{"formula": "Bi1.8Pb0.2Pd (I4/mmm, McMillan)", "source": "lab-measured", "electron–phonon coupling constant": 0.68}
{"formula": "Mo2C0.89N0.11 (Pbcn, McMillan)", "source": "lab-measured", "electron–phonon coupling constant": 0.61}
{"formula": "LaIn3 (Pm-3m, McMillan)", "source": "lab-measured", "electron–phonon coupling constant": 0.44}
{"formula": "ScS (Fm-3m, ceramic, rocksalt, McMillan)", "source": "lab-measured", "electron–phonon coupling constant": 0.61}
{"formula": "AuBe (P213, cubic FeSi-type B20, McMillan)", "source": "lab-measured", "electron–phonon coupling constant": 0.54}
{"formula": "SnAs (Fm-3m, McMillan)", "source": "lab-measured", "electron–phonon coupling constant": 0.66}
{"formula": "LaIrP (I41md, McMillan)", "source": "lab-measured", "electron–phonon coupling constant": 0.67}